CsAgPSe3 possesses a bandgap of 2.55 eV.

The bandgap is 2.0 eV in boron phosphide, against 0.61 eV in InAs0.76P0.24.

BaRh2P2 is metallic, so its bandgap is 0 eV.